BaBiSe₃ (E_g = 0.9 eV) is a semiconductor.

BaZr0.999Bi0.001O3's bandgap is about 4.9 eV.

For BiPt, the bandgap is zero.

Bi₂Ti₄O₁₁ has a bandgap of around 3.24 eV.

CaMnBi₂ has no bandgap: it is a metal.

The conduction band of BiOBr0.875I0.125 lies 2.0 eV above its valence band.